The band gap is 3.1 eV for Ba1.724H2.447Cl, 3.1 eV for Ba1.812H2.618Br, 2.08 eV for C18H10Cl2O2S2 and 6.53 eV for NH4Zn2BO3Cl2.